FeTi is a metal, with no gap.

Hf3Fe(CuS4)2 possesses a gap of 0.22 eV.

How wide is the gap in BiFeWO6? It's 2.35 eV.

RbFe2As2 has a gap of 0 eV. It is a metal.